Zn0.83Cd0.17Se has a 2.49 eV bandgap. Ba2As2S4.8Se0.2 has a bandgap of around 1.92 eV. The bandgap of Se (hexagonal) (1.8 eV) is narrower than that of Na2GeSe3 (2.6 eV).